Some typical values of the band gap are 2.53 eV for C16H24Cl4CuN2, 3.51 eV for caesium nickel chloride (CsNiCl3), 8.3 eV for caesium chloride, 2.91 eV for Ba4Ge3S9Cl2, 8.0 eV for chlorate of potash (KClO3) and 2.64 eV for Cs2NaVCl6.